Measured properties

According to lab measurements, Tl3AsS4 (Pnma, at 632.8 nm, greatest principal value) has a refractive index of 2.829.

According to lab measurements, AgGaS2 (I-42d, at 1045 nm, in the basal plane) has a refractive index of 2.4549.

In the laboratory, SiO2 (P3221, at 589 nm, in the basal plane) shows a refractive index of 1.544.

According to lab measurements, V0.994Fe0.006H2O3 (C2/c, at 589 nm, middle principal value) has a refractive index of 1.9.

In the laboratory, Hg2Br2 (I4/mmm, at 632.8 nm, in the basal plane) shows a refractive index of 2.12.

According to lab measurements, BaMg(CO3)2 (R-3c, at 589 nm, in the basal plane, 298 K) has a refractive index of 1.694.

According to lab measurements, CaHPO4 (P-1, at 589 nm, middle principal value) has a refractive index of 1.615.

In the laboratory, ZnS (P63mc, at 1400 nm, in the basal plane, 295 K) shows a refractive index of 2.285.

In the laboratory, BeZn2Se3 (F-43m) shows a refractive index of 2.4187.

In the laboratory, Cs2SiF6 (Fm-3m, at 589.3 nm) shows a refractive index of 1.39.

In the laboratory, PbCl2 (Pnma, at 589.3 nm, least principal value) shows a refractive index of 2.2.

According to lab measurements, Te (P3121, at 5000 nm, in the basal plane, 295 K) has a refractive index of 4.864.